Table 9. Band gap of some solids
Material	E_g (eV)
Tl₂TeBr₆	2.06
Rh₃Te₄	0